YbZnSn is a metal (Eg = 0 eV).

YbNi4P2 has no band gap: it is a metal.

The band gap in NaYbSe2 amounts to approximately 1.9 eV.

For YbCuGe, the band gap is zero.

The band gap of YbFe4P12 is 0 eV, as it is metallic.

Ytterbium(II) sulfide (YbS) is characterized by a band gap of around 1.0 eV.